{"formula": "InAs (F-43m, film): Saturation magnetization at 5 K of ferromagnetic InAs with Mn in place of 6.9% of the In", "source": "measured", "value [emu/cm3]": 26}